Antimony(III) selenide (Sb₂Se₃) is characterized by a bandgap of about 1.2 eV.

Sb₂Os is a narrow-gap material. Its bandgap is 0.2 eV.

What is the bandgap of Zr₅Sb₃? It has none, as it is a metal.

Going from antimony telluride iodide (SbTeI) to Cs₄MnSb₂Cl₁₂, the bandgap rises from 1.28 eV to 2.98 eV.

AgSbO₃ (ilmenite) is characterized by a bandgap of approximately 2.4 eV.